It takes 0.5 eV to lift an electron across the band gap of Cs₃Bi. Eg(Cs₂BiAgBr₆) = 2.19 eV. Ba₂BiInS₅ is a semiconductor whose band gap is approximately 1.55 eV. For Hg₄BiS₂Cl₅, the band gap is approximately 2.52 eV. Li₃Bi has a band gap of 0.7 eV. Consider Bi₇O₅F₁₁, which has a band gap of 4.05 eV.